Experimental results

Measurements on Zn3Sn3Se9NO4 (P1, 273 K) yield a unit cell of 29.10 Å³ per atom.
By experiment, one obtains for Nd3Si2S8I (C2/c) a unit cell of 23.49 Å³ per atom.
By experiment, one obtains for H3NO4 (Pna21) a unit cell of a = 6.231 Å, b = 8.644 Å, c = 5.465 Å, 9.20 Å³ per atom.
By experiment, one obtains for TbSF (P4/nmm) a unit cell of a = 3.81 Å, c = 6.839 Å, 16.55 Å³ per atom.
Measurements on Cr2.9799Fe0.0301Si0.99 (Pm-3n) yield a unit cell of a = 4.556 Å.
Measurements on TmNiC2 (Amm2, polycrystal, 295 K) yield a unit cell of a = 3.485 Å, b = 4.486 Å, c = 5.999 Å.
Measurements on U2BiN2 (I4/mmm) yield a unit cell of a = 3.929 Å.
Measurements on ZrNb (Im-3m) yield a unit cell of a = 3.44 Å.
By experiment, one obtains for BiI3 (R-3, rhombohedral layered, hexagonal setting) a unit cell of a = 7.525 Å, c = 20.72 Å.
By experiment, one obtains for CsGdSiS4 (P212121, powder) a unit cell of a = 6.365 Å, b = 6.689 Å, c = 17.672 Å.
Measurements on Tm2NiAl4Ge2 (I4/mmm, polycrystal) yield a unit cell of c = 19.181 Å.
By experiment, one obtains for Ti2.56Al1.42Si0.02 (P63/mmc) a unit cell of c = 4.628 Å.